germanium phosphide
Bandgap: 0.9 eV

lead selenohypodiphosphate
Bandgap: 1.88 eV